SnH10C6N4Cl6 (P21/c, 223 K) by measurement -> unit cell 13.70 Å³ per atom
BiCuOS (P4/nmm, powder, tetragonal ZrSiCuAs type) by measurement -> unit cell a = 3.868 Å, c = 8.561 Å
CeFe4As12 (Im-3) by measurement -> unit cell a = 8.296 Å
Ti5O9 (P-1) by measurement -> unit cell a = 5.569 Å
Mg2MnGa3 (Cmcm) by measurement -> unit cell b = 8.696 Å
H12C4N2O9 (Pnma) by measurement -> unit cell a = 11.228 Å, b = 12.329 Å, c = 6.898 Å, 8.84 Å³ per atom
CoTeMoO6 (P21212, 150 K) by measurement -> unit cell a = 5.055 Å, b = 5.231 Å, c = 8.808 Å, 12.94 Å³ per atom
RbAgUSe3 (Cmcm, 153 K) by measurement -> unit cell c = 10.814 Å
NaErS2 (R-3m) by measurement -> unit cell a = 3.939 Å, c = 19.98 Å, 22.37 Å³ per atom
SrTiGeO5 (P21/c, powder, 298 K) by measurement -> unit cell c = 7.225 Å
NaC (Immm, powder) by measurement -> unit cell a = 4.189 Å
TbSi2Ru2 (I4/mmm) by measurement -> unit cell a = 4.128 Å, c = 9.52 Å, 16.22 Å³ per atom
Li2BeSiO4 (Pc) by measurement -> unit cell 8.88 Å³ per atom
SiO2 (P3121) by measurement -> unit cell a = 4.916 Å, c = 5.409 Å, 12.58 Å³ per atom
NaInSe2 (R-3m, powder) by measurement -> unit cell a = 3.972 Å, c = 20.89 Å
Zn0.40Cd0.60Te (F-43m, film) by measurement -> unit cell a = 6.359 Å
C20H19F (P-1, 296 K) by measurement -> unit cell 9.25 Å³ per atom
ZrBr3 (P63/mcm) by measurement -> unit cell a = 6.728 Å, c = 6.299 Å
HO (P41212) by measurement -> unit cell a = 4.06 Å, c = 8 Å, 8.24 Å³ per atom
EuGd2O4 (Pnma, powder) by measurement -> unit cell a = 10.099 Å
CaC2(SN)2 (C2/c) by measurement -> unit cell a = 9.617 Å, b = 6.424 Å, c = 7.872 Å
CuBiS2 (Pnma) by measurement -> unit cell a = 6.141 Å, b = 3.919 Å, c = 14.524 Å, 21.85 Å³ per atom
Au0.925Zr0.075 (Fm-3m) by measurement -> unit cell a = 4.085 Å
Li3OsO4 (Fm-3m, 299 K) by measurement -> unit cell a = 4.155 Å
BaTl2Hg2 (P42/mnm, 293 K) by measurement -> unit cell a = 10.606 Å, c = 5.159 Å, 29.02 Å³ per atom
NaLiSO4 (P31c, 296 K) by measurement -> unit cell a = 7.628 Å, c = 9.856 Å, 11.83 Å³ per atom
NaFe0.99Co0.01As (P4/nmm, 298 K) by measurement -> unit cell a = 3.952 Å, c = 7.046 Å
TaFeTe3 (P21) by measurement -> unit cell 25.28 Å³ per atom
CeNi12B6 (Cmc21) by measurement -> unit cell a = 9.586 Å, b = 7.409 Å, c = 11.071 Å, 10.35 Å³ per atom
CeSi2Ag2 (I4/mmm) by measurement -> unit cell a = 4.247 Å, c = 10.64 Å, 19.19 Å³ per atom
Fe1.77Ni0.96Ru0.27P (I-4, 295 K) by measurement -> unit cell a = 9.093 Å, c = 4.491 Å
Ta2AgF12 (P-1) by measurement -> unit cell a = 9.044 Å, b = 5.596 Å, c = 5.198 Å